CsYSiS4 is a wide-gap material with a band gap of 3.8 eV.

Going from cesium tribromocuprate(II) (CsCuBr3) to CsSnCl0.3Br2.7, the band gap rises from 1.8 eV to 1.87 eV.

CsGaS3 exhibits a band gap of 2.78 eV.

The valence and conduction bands of Cs2TiBr2I4 are separated by around 1.04 eV.

CsZnYSe3 is characterized by a band gap of 2.41 eV.